Table 5. Forbidden gap of some solids
Material	$E_g$ (eV)
Y2SiO5	6.69
PbSeO4	4.3
K4Nb6O17	3.3
Zn0.07Ga0.93N0.93O0.07	2.89
YbAlO3	5.0
KGd(WO4)2	4.3